The band gap is 3.4 eV for Sb4Cl2O5, 3.79 eV for thorium nitride chloride, 3.04 eV for Cs2PbI2Cl2, 3.74 eV for Cs5Cu3Cl6I2, 5.2 eV for lead chloride fluoride (PbClF) and 1.49 eV for Nb3Se5Cl7.